CsBa2SnS4Cl
Bandgap: 2.6 eV

Cs2SnCl6
Bandgap: 3.9 eV

USnAu
Bandgap: 0 eV

PdSn
Bandgap: 0 eV

Ge0.825Sn0.175
Bandgap: 0.38 eV

Nd2Sn2O7
Bandgap: 3.5 eV

Na8Sn2(Ge2S6)2
Bandgap: 2.06 eV

Cs2SnCl2.57Br3.43
Bandgap: 3.51 eV

Cs2SnCl2.35Br3.65
Bandgap: 3.4 eV

FeSn
Bandgap: 0 eV